How wide is the bandgap in Al2Ru? It's about 0.3 eV.

Consider AgAl0.2Ga0.8O2, which has a bandgap of approximately 2.31 eV.

It takes 2.09 eV to lift an electron across the bandgap of Ag7PbP3S12.

Consider Ag5SbS4, which has a bandgap of around 1.6 eV.

Silver dimolybdate is characterized by a bandgap of approximately 2.63 eV.

Silver chromium dioxide is a semiconductor. Its bandgap is 1.68 eV.